Consider BiO2, which has a band gap of about 2.0 eV. The band gap in Mn(BiTe2)2 amounts to about 0.17 eV. With a band gap of 0.27 eV, Mg3Sb1.4Bi0.6 is a narrow-gap material. The band gap of Bi3Te is 0 eV, as it is metallic. With a band gap of around 3.43 eV, SrBi2Nb2O9 is a wide-gap material. The band gap in RbBiGeS4 amounts to 2.23 eV.